Experimental results

composition, source, Néel temperature [K]
"Gd3Cu4Sn4 (Immm, roughly, the higher of two antiferromagnetic transitions, by magnetic susceptibility and Mössbauer spectroscopy, on a polycrystal)", measured, 13